BiO2 is characterized by a bandgap of approximately 2.0 eV.

What is the bandgap of BaPb0.75Bi0.25O3? It has none, as it is a metal.

Li3Bi is a semiconductor whose bandgap is 0.7 eV.

For Bi2Te2.1Se0.9, the bandgap is 0.33 eV.

For CaMnBi2, the bandgap is zero.

Ba2BiInSe5 possesses a bandgap of 1.4 eV.

Ba3Sn0.87Bi2.13Se8's bandgap is approximately 0.79 eV.

AgBi is a metal, with no bandgap.

BiPd2 is a metal ($E_g$ = 0 eV).

What is the bandgap of SrBi2Nb2O9? It is approximately 3.43 eV.